Band-gap energy
- CuTaO3: 2.23 eV
- ScCuCa0.05O2: 3.93 eV
- Rh2O3 (I): 1.4 eV
- Bi4Ti3O12: 3.1 eV
- La2TeO6: 4.3 eV
- ThO2: 5.75 eV
- AgAlO2: 2.95 eV
- CeV2BiO8: 1.69 eV
- Y3Sc2Al3O12: 6.0 eV
- AgInO2: 1.92 eV